{"formula": "ZrCoBi (F-43m, polycrystal, 295 K)", "source": "lab-measured", "transverse speed of sound [km/s]": 2.6}
{"formula": "K8Zn15.5Cu2.5Sb28 (Pm-3n, ceramic, 94.2% dense, type-I clathrate, cubic)", "source": "lab-measured", "transverse speed of sound [km/s]": 1.9}
{"formula": "NiZr2 (I4/mcm, tetragonal CuAl2-type, 300 K)", "source": "lab-measured", "transverse speed of sound [km/s]": 1.8}
{"formula": "Al (Fm-3m, fcc)", "source": "lab-measured", "transverse speed of sound [km/s]": 3.1}
{"formula": "Al2O3 (R-3c, 295 K)", "source": "lab-measured", "transverse speed of sound [km/s]": 6.4}
{"formula": "Cu3SbSe4 (I-42m, at room temperature, on a polycrystal of 96.6% density)", "source": "lab-measured", "transverse speed of sound [km/s]": 2}
{"formula": "BaSnO3 (Pm-3m, polycrystal, 95% dense, 295 K)", "source": "lab-measured", "transverse speed of sound [km/s]": 3.8}
{"formula": "ZnSb (Pbca, at room temperature, from ultrasonic elastic constants)", "source": "lab-measured", "transverse speed of sound [km/s]": 2.2}
{"formula": "RbCl (Fm-3m, at 298 K)", "source": "lab-measured", "transverse speed of sound [km/s]": 1.7}
{"formula": "LiCoO2 (R-3m, polycrystal, 95% dense)", "source": "lab-measured", "transverse speed of sound [km/s]": 4.1}
{"formula": "KCl (Fm-3m, from the shear modulus and density)", "source": "lab-measured", "transverse speed of sound [km/s]": 2.2}
{"formula": "Ni4Sb8.2Sn3.8 (Im-3, 99% dense, 295 K)", "source": "lab-measured", "transverse speed of sound [km/s]": 2.3}